Bi2Te1.584S1.416 (Eg = 0.2 eV) is a narrow-gap material.

CaPd2Bi2 is a metal (Eg = 0 eV).

DyV2BiO8 is a semiconductor. Its forbidden gap is 2.66 eV.

Tl3Bi3(PS4)4 is known to have a forbidden gap of 1.88 eV.